Table 7. Forbidden gap of some solids
Material	Eg (eV)
Hf5Ge3	0
GeS0.15Se0.85	1.21
tantalum digermanide (TaGe2)	0
Mg2Ge0.2Si0.8	0.79
Cu2CdGeS1.6Se2.4	1.61
AlGe2	0
Ge0.8Si0.2	0.86
Li2Ga2GeS6	3.51
La3Ge2S8I	3.1
EuPt4Ge12	0